Some typical values of the band gap are 2.06 eV for copper aluminum telluride (CuAlTe2), 0 eV for Ta3Al, 2.0 eV for Al0.28In1.72Se3 and 14.2 eV for argon.